Na0.2K0.8AsSe2
Band gap: 2.07 eV

K2Ce(PO4)2
Band gap: 2.46 eV

KTbSe4
Band gap: 1.65 eV

tetrapotassium hexaniobate
Band gap: 3.3 eV